Band-gap energy
- B2O3: 9.0 eV
- Ga(IO3)3: 3.94 eV
- YRuO3: 0.07 eV
- Cu6Ge6O24H12: 3.76 eV
- Sr4Ta2O9: 4.81 eV
- Ca3Al2Ge3O12: 6.0 eV
- La(OH)SO4: 5.18 eV
- Ca2CuO3: 1.7 eV
- Ca2MgSi2O7: 7.0 eV
- KClO4: 6.0 eV